For BeAu, the band gap is zero.

ThBe13 is a metal, with no band gap.

Ta3Be2 has a band gap of 0 eV. It is a metal.

Cd0.97Be0.03Te is a semiconductor with a band gap of about 1.61 eV.

NbBe2 has a band gap of 0 eV. It is a metal.

Be13Eu is a metal (E_g = 0 eV).